Table 5. Bandgap of some solids
Material	$E_g$ (eV)
copper(I) chromite (CuCrO2)	3.2
CsCuCe2S6	2.0
EuCu3Fe4O12	0.12
Cu0.55Ag0.4InTe2	0.89
Cu3BiS3	1.2
Li2CuMo2O8	1.54
NaZrCuSe3	1.0
Cu2MnGeS4	2.21
Cu2Tl2SnS4	1.4
EuErCuS3	1.93